## Ta0.1Mo0.9B2 (P6/mmm, McMillan)
Experimental results
electron–phonon coupling constant: 0.44

## ScOs2 (P63/mmc, hexagonal Laves C14, MgZn2-type, McMillan)
Experimental results
electron–phonon coupling constant: 0.64

## LuNi2B2C (I4/mmm, McMillan)
Experimental results
electron–phonon coupling constant: 1.1

## Nb0.85Ti0.15 (Im-3m, McMillan)
Experimental results
electron–phonon coupling constant: 0.83

## Re (P63/mmc, McMillan)
Experimental results
electron–phonon coupling constant: 0.46

## ScAu2Al (Fm-3m, McMillan)
Experimental results
electron–phonon coupling constant: 0.77

## BaGe3 (I4/mmm, polycrystal, McMillan)
Experimental results
electron–phonon coupling constant: 0.74

## LaPd2Sb2 (P4/nmm, McMillan)
Experimental results
electron–phonon coupling constant: 0.5

## Mo5Si2P (I4/mcm, tetragonal W5Si3 type, McMillan)
Experimental results
electron–phonon coupling constant: 0.69

## La(SiPt)2 (P4/nmm, McMillan)
Experimental results
electron–phonon coupling constant: 0.53

## LaIr3Ga2 (P6/mmm, ceramic, hexagonal CeCo3B2-type, McMillan)
Experimental results
electron–phonon coupling constant: 0.63

## SnSb (R-3m, McMillan)
Experimental results
electron–phonon coupling constant: 0.52

## Nb0.9Mo0.1 (Im-3m, McMillan)
Experimental results
electron–phonon coupling constant: 0.67